Measured properties

formula, source, value [1]
"Os (P63/mmc, powder): Slope of the axial ratio c/a with reduced volume under pressure, d(c/a)/d(V/V0), from a linear fit to measured ratios for V/V0 between 0.87 and 1; negative means c/a rises as the volume shrinks", measured, -0.054
"Sn (I41/amd, 295 K): Electrical resistance of white tin at room temperature under a pressure of 10,000 kg/cm2 (0.98 GPa), divided by its resistance at 1 atm; below 1 means that pressure lowers it (resistance ratio, not corrected for the change of dimensions)", measured, 0.91
"Rb (Im-3m): Thermodynamic Grüneisen parameter of rubidium at a pressure of 35 kbar, the asymptotic value to which it falls under compression", measured, 0.5
"ZnSe (F-43m, 295 K): Hydrostatic pressure derivative dc11/dP of the elastic constant c11 of zinc-blende ZnSe at 295 K, measured up to 0.6 GPa; positive means stiffening", measured, 4.44
"ZnO (P63mc, powder, 295 K): Axial ratio c/a to which wurtzite ZnO falls, from 1.601, under hydrostatic compression at room temperature (wurtzite phase followed from 0 to 11.7 GPa, into the transition to rocksalt)", measured, 1.593
"Os (P63/mmc, powder, 300 K): Pressure derivative dK/dP of the isothermal bulk modulus at zero pressure, from a third-order Birch-Murnaghan fit to the volume under hydrostatic pressure to 75 GPa at room temperature (K0 = 411 GPa; positive means it stiffens)", measured, 4
"CdSiP2 (I-42d, along c, 77 K): EPR g factor (absolute value, not a shift), magnetic field along c, of the one unpaired spin on an isolated neutral Cu acceptor replacing Cd in CdSiP2; trace Cu, at 77 K", measured, 2.062
"YGa2 (P6/mmm, powder): Axial ratio c/a of the ambient AlB2-type phase under a hydrostatic pressure of 6.32 GPa, at the onset of the isostructural transition (0.977 at zero pressure)", measured, 0.949
"NbSe2 (P63/mmc, nanostructure, 2 layers): Superconducting transition temperature of a two-layer (0001) sheet divided by that of the bulk crystal (below 1 means lowered by thinning)", measured, 0.7
"SiC (F-43m, 3-layer polytype): Volume of zincblende 3C-SiC compressed to its rocksalt transition at 1.00 Mbar (100 GPa), as a fraction of its volume at ambient pressure, V/V0", measured, 0.757
"Ti (P6/mmm, powder): Axial ratio c/a of omega-Ti at 16 GPa and room temperature, having risen from 0.609 at ambient pressure (a is more compressible than c)", measured, 0.613
"Na (Im-3m, 298 K): Thermodynamic Grüneisen parameter (dimensionless, not the expansion coefficient) of bcc sodium at 298 K under a hydrostatic pressure of 10 kbar, down from 1.21 at zero pressure", measured, 1
"Mg0.962Al0.098Si0.94O2.989 (Pnma, doped, orthorhombic distorted perovskite, 300 K): K'T0, BM3 fit", measured, 3.85
"Na (Im-3m, 298 K): Thermodynamic Grüneisen parameter (dimensionless, not the expansion coefficient) of bcc sodium at 298 K and zero pressure, the reference point of a series in which it falls with hydrostatic pressure up to 30 kbar", measured, 1.21
"ZrSiO4 (I41/amd, powder): Axial ratio c/a of the zircon-type cell with all of the Si replaced by Ge (zircon-type ZrGeO4), up from 0.9054 in unsubstituted ZrSiO4", measured, 0.936
"Zn (P63/mmc): Initial mode Grüneisen parameter, -dln(frequency)/dln(volume), of the Raman-active E2g phonon of zinc under pressure (all-round compression, not uniaxial stress); positive means the mode stiffens on compression", measured, 3
"SiC (F-43m, polycrystal): Logarithmic volume dependence of the thermal Grüneisen parameter of cubic SiC under compression, q = dlnγ/dlnV (positive means γ falls as pressure rises), uncertainty ±0.37, from a Mie-Grüneisen-Debye fit to volumes measured at 1.4-29.7 GPa and 300-2200 K, with γ0 fixed at 1.06 and the Debye temperature at 1200 K", measured, 0.27
"CdTe (F-43m, 295 K): Pressure derivative dK/dP of the isothermal bulk modulus of zinc-blende CdTe at zero pressure and room temperature (positive: stiffens under compression); Murnaghan fit to diffraction data, with K0 = 43.7 GPa", measured, 3.8
"CoSb3 (Im-3, 293 K): Smaller of the two free fractional coordinates of Sb (24g site) under a pressure of 19.6 GPa at 293 K, slightly up from 0.1579 at 0.1 GPa in the same run", measured, 0.1582
"NbS2 (R3m, 3-layer polytype, powder): Pressure derivative of the bulk modulus, dB/dP, from a third-order Birch-Murnaghan fit of cell volume against pressure up to 14 GPa (B0 = 57 GPa); positive means the crystal stiffens under compression; uncertainty 0.5", measured, 8.6
"Ru (P63/mmc, powder): Axial ratio c/a (the ratio itself, not a change) of hcp Ru with 12.0 at.% of the Ru replaced by Pd (by chemical analysis), Pd-saturated at 1300 °C and quenched", measured, 1.5841
"Au (Fm-3m, nanostructure, 135 nm, 295 K): Longitudinal gauge factor (ΔR/R)/ε of a polycrystalline gold strip, 135 nm thick and 120 nm wide, at room temperature under a strain of up to about 1e-5 along the current (uniaxial, not biaxial) oscillating at about 4 MHz, the lowest frequency measured (it rose to about 15 at 36 MHz). Positive means that tension raises the resistance. It includes the change of the strip's shape (1 + 2ν) as well as of its resistivity", measured, 3.6
"Na2OsO4 (P-62m, powder, hexagonal, 300 K): K0', third-order Birch-Murnaghan fit", measured, 11.5
"SiO2 (P43212): Ratio of the relative shortening of the c axis to that of the a axis of alpha-cristobalite under hydrostatic pressure up to 1.6 GPa, the slope of c/c0 against a/a0 (above 1: c is the more compressible)", measured, 1.5
"Si (Fd-3m, 295 K): Bridgman parameter g = -dln(thermal conductivity)/dln(volume) under pressure (positive where compression raises the conductivity), up to 1 GPa of hydrostatic pressure at room temperature", measured, 0.4
KCl (Fm-3m): Elasto-optic constant p44 at 10.6 micrometres: change of the off-diagonal element of the inverse optical dielectric tensor per unit engineering shear strain in the cube axes (tensile strain positive), measured, -0.023
"NdMnAsO0.95F0.05 (P4/nmm, doped, tetragonal ZrCuSiAs type, 290 K): B0' from Birch-Murnaghan fit (prime lost in print)", measured, 3.4
"TlInSe2 (I4/mcm): Pressure derivative of the bulk modulus, dB/dP, of tetragonal TlInSe2 (positive means stiffening under pressure; uncertainty 1), from volumes up to 3.3 GPa with B0 = 30(7) GPa", measured, 4
"CeO2 (Fm-3m, powder, cubic fluorite): K0' from third-order Birch-Murnaghan fit", measured, 4.25
"Be (P63/mmc, hexagonal close-packed (alpha), 300 K): K0', third-order Birch-Murnaghan fit to p-V data", measured, 3.584
"NaCl (Fm-3m): Refractive index at 600 nm of rocksalt (B1) NaCl at 24.8 GPa and room temperature, the reference for the 1.715 of CsCl-type NaCl coexisting at the same pressure", measured, 1.662
"Cr3C2 (Pnma, powder, 295 K): Pressure derivative of the bulk modulus K0' = dK/dP at zero pressure (positive: stiffens on compression), from a third-order Birch-Murnaghan fit (K0 = 292 GPa) to cell volume up to 44.5 GPa at room temperature; uncertainty 0.85", measured, 3.25